[measured] BiI3 (R-3, along c): electronic permittivity = 6.4
[measured] Pb1.83Mg0.29Nb1.71O6.39 (Fd-3m, ceramic, cubic pyrochlore, 300 K): electronic permittivity = 5.9
[measured] Si (Fd-3m): electronic permittivity = 12
[measured] MoS2 (P63/mmc, in the basal plane): electronic permittivity = 15
[measured] Ga2O3 (Fd-3m, film, gamma, cubic cation-deficient (disordered) spinel, 300 K): electronic permittivity = 3.9
[measured] GaP (F-43m): electronic permittivity = 9.1
[measured] NdFeO3 (Pnma, orthorhombic perovskite, along a, 300 K): electronic permittivity = 5.4
[measured] C (Fd-3m): electronic permittivity = 5.7
[measured] LaTaO4 (P21/c, ceramic, monoclinic P21/c, 300 K): electronic permittivity = 4.6
[measured] YbF3 (Pnma, along a, 295 K): electronic permittivity = 2.5
[measured] CuP2 (P21/c, film, monoclinic, 300 K): electronic permittivity = 10
[measured] LuF3 (Pnma, along c, 295 K): electronic permittivity = 2.5
[measured] UO2 (Fm-3m, 295 K): electronic permittivity = 5.2
[measured] KBr (Fm-3m): electronic permittivity = 2.3
[measured] SiC (P63mc, 4-layer polytype, along c): electronic permittivity = 6.8
[measured] Ga2O3 (C2/m, beta (monoclinic), along b): electronic permittivity = 3.6
[measured] GaN (P63mc, film, wurtzite, in the basal plane, 300 K): electronic permittivity = 5.2
[measured] InP (F-43m): electronic permittivity = 9.6
[measured] SrO (Fm-3m): electronic permittivity = 3.5